| Material | Band gap (eV) |
|---|---|
| KNiF₃ | 6.2 |
| ZrNiSn | 0.46 |
| HoNiSb | 0.15 |
| NiCl₂ | 4.7 |
| Ce₇Ni₃ | 0 |
| LaMgNi₄ | 0 |
| FeNi₂Se₄ | 0 |
| NiS₂ | 0.27 |
| ErNi0.96Sb | 0.1 |
| La₇Ni₃ | 0 |